CeRu₄As₁₂ is characterized by a band gap of about 0.1 eV. CeOs₂ is metallic, so its band gap is 0 eV. Take the band gap of CeYbS₃ to be around 1.3 eV. Ce₄Se₃O₄ is a semiconductor whose band gap is around 1.69 eV. What is the band gap of cerium sesquitelluride? It is around 1.2 eV. The band gap of Ce₂Sn₅ is 0 eV, as it is metallic.